{"formula": "BaSnO3 (Pm-3m, powder)", "source": "experimental", "unit cell": "a = 4.12 Å"}
{"formula": "LaRh3B2 (P6/mmm, hexagonal kagome-layered structure)", "source": "experimental", "unit cell": "a = 5.49 Å, c = 3.14 Å"}